Values from experiment

formula & method & value [cm-1] \\
\hline
HfN (Fm-3m): Position of the upper (longitudinal) zone-boundary acoustic Raman band at 0 GPa: the reference for a series that rises to 187 cm-1 at 32 GPa & experiment & 169 \\
SiO2 (P3121): Frequency of the second-highest alloy-induced Si-O-Ge Raman line in alpha-quartz with 93.3% of Si replaced by Ge, at room temperature. The line is absent from pure SiO2 and GeO2, and falls to 907.7 cm-1 at 98.2% Ge & experiment & 911 \\
ZrN (Fm-3m): Frequency of the upper (longitudinal) acoustic peak in the density-of-states-like Raman spectrum of ZrN compressed to 32 GPa, up from 232 cm-1 at 0.2 GPa (no pressure medium) & experiment & 255 \\
CaO (Fm-3m, powder): Photon energy of the A-band emission (6s6p triplet to 6s2 1S0 ground state) of Bi3+ dopant ions in CaO & experiment & 25445 \\
C (Fd-3m): Frequency of the T2 local stretch mode of an isolated substitutional 12C atom with four Ge neighbours, in the Ge-rich limit (x close to 1) of diamond-cubic C(1-x)Ge(x), that is, dilute carbon in germanium & experiment & 531 \\
Li2O (Fm-3m, powder, 295 K): Frequency of the Raman-active T2g mode of antifluorite Li2O compressed to 50 GPa at room temperature, from a fit to the measured Raman shifts against pressure & experiment & 758 \\
Cs2TeCl6 (Fm-3m): Raman frequency of the A1g symmetric Te-halogen stretch with all Cl replaced by Br (Cs2TeBr6), down from 289 cm-1 in pure Cs2TeCl6 & experiment & 176 \\
CdTe (F-43m, film, 300 K): Frequency of the ZnTe-like longitudinal optical (LO) phonon in Cd1-xZnxTe at x = 0.68, up from 177 cm-1 at x = 0.06 & experiment & 197 \\
Ga2O3 (R-3c, film): Frequency of the upper A2u infrared TO phonon of corundum Ga2O3 with 7% of Ga replaced by Al; up from 545.0 cm-1 with no Al & experiment & 550.2 \\
Ga2O3 (R-3c, film): Frequency of the second-highest Eu infrared TO phonon of corundum Ga2O3 with 36% of Ga replaced by Al; up from 474.3 cm-1 with no Al & experiment & 506.9 \\
SnSe (Fm-3m): Approximate longitudinal-optical (LO) phonon frequency of rock-salt Sn0.25Pb0.75Se (75% of Sn replaced by Pb), seen as a step in far-infrared reflectivity. An absolute frequency, not a shift; constant within 1% over the temperatures studied (40-280 K) & experiment & 145 \\
Al2O3 (R-3c, film): Frequency of the upper infrared-active A2u transverse optical phonon (polarized along c) with 63% of Al replaced by Ga (down from 582.41 cm-1 in pure sapphire) & experiment & 563 \\
YVO4 (I41/amd, 295 K): Raman V-O stretching frequency of YVO4 after the change to scheelite (I41/a), down from 891 cm-1 in the zircon type (I41/amd) & experiment & 828 \\
ZrN (Fm-3m): Frequency of the transverse acoustic band's Raman peak (phonon density-of-states maximum) under a pressure of 9.4 GPa, up from 179 cm-1 at 0.2 GPa & experiment & 189 \\
BaF2 (Fm-3m, 300 K): Frequency of the lower of the two Raman modes of the Ni2In-type P63/mmc phase of BaF2, at 15.5 GPa and 300 K (the fluorite phase's single Raman mode is at 240.9 cm-1 at 1 bar) & experiment & 101.1 \\
ZnTe (F-43m, 300 K): Raman frequency of the Zn-Te transverse optical mode with 9% of the Zn replaced by Mg (x = 0.09), at 300 K; lower than the 176 cm-1 that the source gives for pure ZnTe & experiment & 172 \\
S (R-3, 295 K): Raman frequency of the Eg S-S stretching mode of rhombohedral S6 compressed to 7.9 GPa at room temperature (452 cm-1 at ambient pressure) & experiment & 468.5 \\
CdTe (F-43m, 5 K): Frequency of the local vibrational mode of an isolated 16O atom replacing Te in CdTe (tetrahedral site, dilute limit), at 5 K & experiment & 349.8 \\